Na₂H₃C₃N₃O₄ is an insulator. Its band gap is 5.06 eV. Another example is naphthalene, with a band gap of approximately 5.0 eV. Consider U₃F₁₂(H₂O), which has a band gap of 3.8 eV. For C₈H₂₂N₂OBi₂I₈, $E_g$ = 1.91 eV. What is the band gap of titanium hydride? It has none, as it is a metal. How wide is the band gap in C₂₄H₅₆BiI₉N₄? It's 1.58 eV. The band gap of H₂ is 15.0 eV. Dihydrogen monoxide (H₂O) has a 7.4 eV band gap. NH₄H₂PO₄ has a wider band gap (6.8 eV) than K₃GeS₃(OH)(H₂O) (3.7 eV).